Band-gap energy
- Li₂SnTeO₆: 4.0 eV
- LiFeP₂O₇: 2.58 eV